Laboratory data

formula & method & unit cell \\
\hline
MgMnGe (P4/nmm) & experiment & a = 3.96 Å, c = 6.55 Å, 17.1 Å³ per atom \\
Fe1.85Ru0.15P (Pnma, orthorhombic Co2P type, 300 K) & experiment & a = 5.76 Å, b = 3.58 Å, c = 6.62 Å \\
RbLi2I3O9 (P21/c) & experiment & 16.3 Å³ per atom \\
Mn2InC10BrO10 (P-1) & experiment & 16.7 Å³ per atom \\
Pd0.94835Ag0.05165 (Fm-3m, film) & experiment & a = 3.9 Å \\
C14H14B2N2O12Pt (P-1, 173 K) & experiment & 9.9 Å³ per atom \\
CdRe2H16C4S4N8O8 (P21/c, 292 K) & experiment & 12.2 Å³ per atom \\
Li2Co(SO4)2 (P21/c, powder, 15 K) & experiment & a = 4.97 Å, b = 8.09 Å, c = 8.76 Å \\
GePd (Pnma) & experiment & a = 5.78 Å, b = 3.48 Å, c = 6.26 Å, 15.7 Å³ per atom \\
Li2O (Fm-3m) & experiment & a = 4.62 Å, 8.2 Å³ per atom \\
ZnSb2O6 (P42/mnm) & experiment & a = 4.66 Å, c = 9.26 Å, 11.2 Å³ per atom \\
AuSn4 (Aea2) & experiment & c = 11.71 Å \\
AlP (F-43m) & experiment & a = 5.46 Å \\
C13H10N4O5 (C2, 120 K) & experiment & c = 6.71 Å \\
TiH2 (I4/mmm, 80 K) & experiment & a = 3.2 Å, c = 4.27 Å \\
Fe3Si0.2P0.8 (I-4) & experiment & a = 9.12 Å, c = 4.48 Å \\
Ba2La2Ni(TeO6)2 (R-3, powder, 12 K) & experiment & a = 5.67 Å \\
LaFeO3 (Pnma, 50 K) & experiment & a = 5.56 Å, b = 7.84 Å, c = 5.55 Å, 12.1 Å³ per atom \\
Rb2Se3 (Cmc21) & experiment & a = 7.86 Å, b = 10.86 Å, c = 7.98 Å \\
C9H13Ga (P-1, 100 K) & experiment & 9.7 Å³ per atom \\
Zn4B6SeO12 (I-43m, 160 K) & experiment & a = 7.68 Å, 9.9 Å³ per atom \\
Th2AlH4 (I4/mcm, powder) & experiment & a = 7.63 Å, c = 6.52 Å \\
CdI14 (P3m1) & experiment & a = 4.24 Å, c = 95.69 Å, 49.7 Å³ per atom \\
Y(Fe2Ge)2 (Pnnm, polycrystal, 1.5 K) & experiment & a = 7.2 Å \\
NaBaSb (P-62m, 200 K) & experiment & c = 5.03 Å \\
Sm3NbS3O4 (Pna21) & experiment & a = 6.69 Å, b = 14.22 Å, c = 7.66 Å, 16.6 Å³ per atom \\
NbSe2 (P-6m2) & experiment & a = 3.44 Å, c = 25.24 Å, 21.6 Å³ per atom \\
Cu3Mo2O9 (Pnma, orthorhombic Pnma, 300 K) & experiment & a = 7.68 Å, b = 6.87 Å, c = 14.62 Å \\
WO3 (P21/c, powder, monoclinic, P21/n setting) & experiment & a = 7.3 Å, b = 7.53 Å, c = 7.68 Å \\
Li (Im-3m, 293 K) & experiment & a = 3.51 Å, 21.6 Å³ per atom \\
C23H16 (P-1, 296 K) & experiment & 9.8 Å³ per atom \\
ReO3 (Pm-3m, powder) & experiment & a = 3.75 Å \\